Ga0.5In0.5As
Bandgap: 0.72 eV

rhodium diarsenide (RhAs2)
Bandgap: 1.15 eV

Ca5As2(NH)2
Bandgap: 2.01 eV

arsenic(III) oxide (As2O3)
Bandgap: 4.0 eV